TlGaSe2 possesses a band gap of around 1.93 eV. With a band gap of around 2.5 eV, MnGa2Se4 is a semiconductor.